What is the gap of CdTl2SnSe4? It is 1.39 eV.

The accepted value for the gap of Cs2SnS14 is 2.44 eV.

Ag8SnSe6 has a gap of around 0.82 eV.

HgSn has no gap: it is a metal.